Cu2I2Se6 is a semiconductor. Its bandgap is 1.95 eV. Cu0.8Ni0.2 is a metallic conductor, and has no bandgap. Gadolinium copper oxide (Gd2CuO4) and SrCuSF have bandgaps of 1.41 and 3.1 eV, respectively.